The conduction band of PbSnS3 lies approximately 1.05 eV above its valence band. C20H6F12N2S2 is a semiconductor with a bandgap of around 2.91 eV.